lanthanum chromium triantimonide
Band gap: 0 eV

La3Ge2S8I
Band gap: 3.1 eV

LaNiBN
Band gap: 0 eV

Co4La3Sn13
Band gap: 0 eV

LaSi5
Band gap: 0 eV

La2TiZnO6
Band gap: 3.9 eV

CuLa3GeS7
Band gap: 2.57 eV

LaCd3P3
Band gap: 0.73 eV

LaCu5
Band gap: 0 eV

lanthanum monoantimonide (LaSb)
Band gap: 0 eV